Some typical values of the band-gap energy are 0 eV for NbRu3, 0 eV for RuO2, 0 eV for Ru7B3 and 1.25 eV for RuS1.90.